neodymium tin oxide (Nd2Sn2O7)
Bandgap: 3.5 eV

gadolinium stannate (Gd2Sn2O7)
Bandgap: 4.9 eV

tin(IV) selenide
Bandgap: 1.0 eV

Cs2SnI5.28Br0.72
Bandgap: 1.29 eV